CsSnBr2.01Cl0.99 is a semiconductor. Its bandgap is approximately 2.1 eV.

The bandgap is 2.75 eV in BiOBr, against 1.5 eV in BiSeBr.

Cs2TeBr6 has a bandgap of about 2.2 eV.

For ZnBi2O6, the bandgap is about 1.8 eV.

How wide is the bandgap in GeBi4Te7? It's approximately 0.21 eV.

CuBi(PSe3)2 ($E_g$ = 1.2 eV) is a semiconductor.

For Bi3Ni, the bandgap is zero.

How wide is the bandgap in Cs3Sb0.48Bi1.52Cl9? It's 2.88 eV.

Bi5O7I is a semiconductor with a bandgap of about 2.59 eV.